Bi0.5Y0.5VO4 is a semiconductor with a band gap of around 2.7 eV.

Ag0.65Bi0.45I2 is characterized by a band gap of 1.5 eV.

The accepted value for the band gap of BaBiBS4 is approximately 2.34 eV.

The conduction band of BiCuSO lies 1.07 eV above its valence band.

The valence and conduction bands of NaBi(WO4)2 are separated by approximately 3.47 eV.

Mg3Sb1.4Bi0.6 has a 0.27 eV band gap.